| Compound | Bandgap (eV) |
|---|---|
| Cs2SnCl5.77Br0.23 | 4.63 |
| Cs2TiBr6 | 1.8 |
| Cs3Sb1.48Bi0.52Cl9 | 2.83 |
| CsInSnS4 | 2.92 |
| CsZnPrTe3 | 2.12 |
| CsBr | 7.3 |
| CsGaSnS4 | 3.02 |
| Cs2Cd3Te4 | 2.45 |
| Cs3(Sb0.43Bi0.57)2Br9 | 2.11 |
| CsCuTeS3 | 2.15 |